The forbidden gap of manganese monoarsenide is 0 eV, as it is metallic. For AsPd2, the forbidden gap is zero. For Sn4As3, the forbidden gap is zero. Arsenic(III) selenide has a 2.1 eV forbidden gap. RbZn4As3 is a semiconductor with a forbidden gap of around 0.58 eV. Take the forbidden gap of Ba2AsSbSe5 to be around 1.43 eV.